PrFe₄As₁₂
Band gap: 0 eV

LuFe₂O₄
Band gap: 0.5 eV

Fe₂O₃
Band gap: 2.2 eV

BaFe₂Al₉
Band gap: 0 eV

Ba₃Fe₂O₅Cu₂S₂
Band gap: 1.03 eV

CeFe₂Al₁₀
Band gap: 0.06 eV

AlFe
Band gap: 0 eV

Sc₃FeC₄
Band gap: 0 eV

Bi₆Fe₂Ti₃O₁₈
Band gap: 2.5 eV

Fe₅Si₃
Band gap: 0 eV